CuYO2 (Eg = 3.5 eV) is a wide-gap material.

The band gap is 3.9 eV in Sr2YNbO6, against 2.45 eV in YH3.

SrY2O4 is known to have a band gap of 6.1 eV.

What is the band gap of Ge10Ir4Y5? It has none, as it is a metal.

YB4 has a band gap of 0 eV. It is a metal.